TlPb2Br0.5I4.5 is a semiconductor. Its energy gap is about 2.39 eV. The energy gap in PbSbO₂I amounts to 2.48 eV.